CaCuO2 exhibits a forbidden gap of around 1.5 eV.

The forbidden gap in Ba3Sc2Cu2S2O5 amounts to 3.27 eV.

CuY3GeS7's forbidden gap is approximately 2.12 eV.

CuNbN2 is characterized by a forbidden gap of around 1.3 eV.

Take the forbidden gap of Sr2GaO3CuS to be about 2.43 eV.

TaCuS3 has a forbidden gap of approximately 1.24 eV.

CsCu5S3 is a semiconductor with a forbidden gap of about 1.41 eV.

CuAuSe4 is a semiconductor. Its forbidden gap is around 0.52 eV.

Cu2ZnSnS0.92Se3.08 has a forbidden gap of about 1.19 eV.

CuNb2O6 is a semiconductor. Its forbidden gap is 1.9 eV.